The accepted value for the bandgap of Rb₂Cd(SeO₃)₂ is 4.75 eV. Sr₅Nb₄O₁₅ is a wide-gap material whose bandgap is 4.04 eV. Ti0.96Cu0.04O2's bandgap is 3.06 eV. SrCuO₂ has a bandgap of about 1.42 eV. For YTaN₂O, E_g = 2.1 eV. How wide is the bandgap in Ca₂P₂O₇? It's around 8.3 eV. C₃₀H₃₈N₂O₂S₂ has a 2.52 eV bandgap. The accepted value for the bandgap of SnO is 0.7 eV. The accepted value for the bandgap of MoO₃ is approximately 3.0 eV. For Bi₂InNbO₇, E_g = 2.7 eV.